| Crystal | Eg (eV) |
|---|---|
| Ba₂B₅O₉Cl | 6.56 |
| Bi₁₂O₁₅Cl₆ | 2.54 |
| Cu₂OSeO₃ | 2.5 |
| Eu₂O₃ | 4.3 |